Nd2Sn2O7 has a band gap of 3.5 eV.

K2Sn2S8 is known to have a band gap of around 2.16 eV.

Take the band gap of Li2BaSnSe4 to be 2.18 eV.

Pb0.8Sn0.2S is a semiconductor with a band gap of about 1.22 eV.